SrNdCuS3 is characterized by a band gap of about 1.94 eV.

The band gap of Pb3Nb2O8 is 2.72 eV.

For potassium triniobate (KNb3O8), the band gap is 3.7 eV.

The band gap of triniobium germanide is 0 eV, as it is metallic.

What is the band gap of calcium pyroniobate? It is approximately 4.3 eV.

With a band gap of approximately 0.88 eV, niobium dioxide (NbO2) is a semiconductor.

For Nb2AlC, the band gap is zero.

With a band gap of 0.38 eV, NbS3 (P21/m) is a narrow-gap material.

Nb5Sb4 has a band gap of 0 eV. It is a metal.

Nb2CS2 is a metal ($E_g$ = 0 eV).